KH2PO4
Band gap: 7.0 eV

Tm(IO3)3
Band gap: 4.1 eV

Pu2TeO2
Band gap: 0.65 eV

LiNb0.94Ta0.06O3
Band gap: 3.87 eV

Nb3O7F
Band gap: 3.39 eV

Ba3In2O6
Band gap: 2.8 eV